Consider Cu₂EuGeSe₄, which has a band gap of 1.74 eV.

YCuTe₂ is a semiconductor whose band gap is 0.6 eV.

Take the band gap of Cu0.675Ga0.62Ge0.365S2 to be around 2.24 eV.

How wide is the band gap in CuInSnSe₄? It's around 0.71 eV.

Cu₃YS₃ (E_g = 1.78 eV) is a semiconductor.

CuTeBr possesses a band gap of about 1.4 eV.

Cu₃Sn is a metal (E_g = 0 eV).

CuIn2Se3.5 exhibits a band gap of 1.22 eV.

Take the band gap of CuHgSCl to be 1.52 eV.

Ba3In2O5Cu2S0.5Se1.5's band gap is 1.44 eV.